Experimental results

- Sr2Mn2CuAs2O2 (I4/mmm, for Mn, 4 K): ordered moment (lab-measured) 3.9 μB
- DyTiFe11 (I4/mmm, for Dy, 2 K): ordered moment (lab-measured) 9.7 μB
- FeCl3 (R-3, at 4.2 K, by neutron diffraction, for Fe): ordered moment (lab-measured) 4.3 μB
- RuP3SiO11 (R-3c, at 0.08 K, by neutron diffraction, on a powder, for Ru): ordered moment (lab-measured) 0.35 μB
- Cu4InMn (P63mc, at 22 K, by neutron diffraction, for Mn): ordered moment (lab-measured) 4.5 μB
- FePd3 (Fm-3m, for Pd): ordered moment (lab-measured) 0.34 μB
- Sr2CoO2Cu2Te2 (I4/mmm, powder, for Co, 1.7 K): ordered moment (lab-measured) 3.6 μB
- FeMnVGa (Fm-3m, disordered L2_1-type Heusler, Fe/Mn mixed 50:50, for Mn, 3 K): ordered moment (lab-measured) 0.81 μB
- Ba2PrRuO6 (P21/c, give or take 0.1, at 7 K, by neutron diffraction, for Pr): ordered moment (lab-measured) 2.2 μB
- UPtAl (P-62m, for U, 2 K): ordered moment (lab-measured) 1.2 μB
- Eu5In2Sb6 (Pbam, orthorhombic Zintl phase, Pbam, for Eu): ordered moment (lab-measured) 7 μB
- NpGa2 (P6/mmm, for Np): ordered moment (lab-measured) 2.4 μB